CsPbBr2.7Cl0.3
Bandgap: 2.36 eV

CsBr
Bandgap: 7.3 eV